HoFe0.5Cr0.5O3
Energy gap: 1.94 eV

BiBr0.5I0.5
Energy gap: 0.1 eV

rubidium hexaiodotellurate (Rb₂TeI₆)
Energy gap: 1.43 eV

AuTeI
Energy gap: 0.9 eV

bismuth iodide (BiI₃)
Energy gap: 1.7 eV

Cs2SnI3.18Br2.82
Energy gap: 1.52 eV

Tm(IO₃)₃
Energy gap: 4.1 eV

caesium iodate
Energy gap: 4.2 eV

Hg₃S₂I₂
Energy gap: 2.25 eV

niobium(V) iodide (NbI₅)
Energy gap: 1.0 eV